What is the band gap of niobium phosphide (NbP)? It has none, as it is a metal.

LaOs₄P₁₂ is a metal (Eg = 0 eV).

Molybdenum diphosphide (MoP₂) is a metal, with no band gap.

Trizinc diphosphide (Zn₃P₂) has a band gap of approximately 1.5 eV.

The band gap in KSrPS₄ amounts to 3.92 eV.

The band gap of CaPd₂P₂ is 0 eV, as it is metallic.